Take the bandgap of GaInP2 to be around 1.9 eV. The valence and conduction bands of Na3In2P3 are separated by around 1.27 eV. Ga0.6In0.4As has a 0.9 eV bandgap. For CoIn8Y2, the bandgap is zero. Another example is CuIn0.88Ga0.12Se2, with a bandgap of approximately 1.02 eV. Y2InSbO7 has a bandgap of 2.62 eV. $E_g$(In(OH)3) = 5.15 eV. YIn3 has a bandgap of 0 eV. It is a metal. The bandgap of InGaZnO4 is 3.5 eV. Take the bandgap of AgIn5Te8 (alloy) to be 0.99 eV.